RbGaGeS4
Band gap: 3.26 eV

InGaZnO4
Band gap: 3.5 eV

GaP0.2As0.8
Band gap: 1.65 eV

NdGaO3
Band gap: 3.8 eV

Ga(IO3)3
Band gap: 3.94 eV

Sr2GeGa2S6O
Band gap: 3.15 eV